Band gap
- V3Pt: 0 eV
- La3Pt4: 0 eV